Cd0.5Ca0.5O exhibits a band gap of about 2.83 eV.

Potassium calcium niobate (KCa₂Nb₃O₁₀) is a wide-gap material with a band gap of 3.5 eV.